The band gap is 0 eV for Mo2Ti2AlC3 and 1.7 eV for Ni2Mo3O8.